Reported measurements

- DyNiC2 (Amm2): unit cell (measured) a = 3.55 Å, b = 4.49 Å, c = 6.02 Å, 12.0 Å³ per atom
- Ba2Ca0.9Cu2.14O8Tl1.96 (I4/mmm): unit cell (measured) a = 3.85 Å, c = 29.29 Å
- Mg3BH3O6 (P63/m): unit cell (measured) a = 8.92 Å, c = 3.12 Å, 8.3 Å³ per atom
- C5H9NO6S (P-1, 100 K): unit cell (measured) a = 5.65 Å, b = 8.87 Å, c = 9.73 Å
- CePt5 (P6/mmm, hexagonal CaCu5 type): unit cell (measured) a = 5.37 Å
- EuGe3 (P63/mmc, powder, 293 K): unit cell (measured) a = 6.41 Å, c = 4.95 Å
- Zr2Al0.34Sn0.66C (P63/mmc): unit cell (measured) a = 3.35 Å, c = 14.58 Å
- C3H15B9S (P-1, 150 K): unit cell (measured) 9.5 Å³ per atom
- AsH8C2NO4 (P21/c, 293 K): unit cell (measured) 9.0 Å³ per atom
- C9H9NO2S (P-1, 296 K): unit cell (measured) 10.6 Å³ per atom
- KH (Fm-3m): unit cell (measured) a = 5.7 Å, 23.1 Å³ per atom
- Te3As2SO2F12 (P-1, 125 K): unit cell (measured) 17.3 Å³ per atom
- Ta (P-4, beta-Ta, tetragonal sigma-phase type, 120 K): unit cell (measured) a = 10.18 Å, c = 5.29 Å
- UNi2 (P63/mmc): unit cell (measured) a = 4.97 Å, c = 8.25 Å, 14.7 Å³ per atom
- Sr3Al2Si3O12 (Ia-3d): unit cell (measured) a = 12.06 Å, 11.0 Å³ per atom
- GdTe3 (Cmcm, 295 K): unit cell (measured) a = 4.32 Å, b = 25.6 Å, c = 4.33 Å
- Al2Cu (I4/mcm, theta, tetragonal): unit cell (measured) a = 6.07 Å, c = 4.88 Å
- NaPdPS4 (I4/mcm): unit cell (measured) a = 7.31 Å, c = 12.23 Å
- Co2.09Mn1.01Ge0.9 (Fm-3m): unit cell (measured) a = 5.75 Å
- Cs6Ho21Se34Cl (C2/m, 293 K): unit cell (measured) 30.1 Å³ per atom
- K2CeN6O18 (P-3, 293 K): unit cell (measured) a = 13.57 Å, c = 6.66 Å, 13.1 Å³ per atom
- C6H9N2Cl (P-1, 296 K): unit cell (measured) 10.3 Å³ per atom
- CaU(SeO4)2 (P-1): unit cell (measured) a = 5.55 Å, b = 6.64 Å, c = 11.01 Å
- Cu2H14C5N2Cl4 (P212121, 293 K): unit cell (measured) a = 6.19 Å, b = 12.54 Å, c = 15.56 Å, 11.2 Å³ per atom